| Compound | E_g (eV) |
|---|---|
| ZGP (ZnGeP₂) | 2.2 |
| CeRu₄P₁₂ | 0.08 |
| Cd3As1.32P0.68 | 0.23 |
| KBiP₂S₆ | 2.3 |
| germanium monophosphide | 0.9 |
| niobium phosphide | 0 |